Yb₂O₃ has a 4.9 eV bandgap. YbZnSn has no bandgap: it is a metal. YbIn₅Co is metallic, so its bandgap is 0 eV. For YbTe, the bandgap is around 1.8 eV.